E_g(Cu1.95Zn1.1Sn0.96Se4) = 1.01 eV. E_g(copper aluminium ditelluride (CuAlTe2)) = 2.06 eV. Copper diphosphide (CuP2) is a semiconductor. Its band gap is approximately 1.55 eV. The band gap in CZGeSe (Cu2ZnGeSe4) amounts to about 1.63 eV.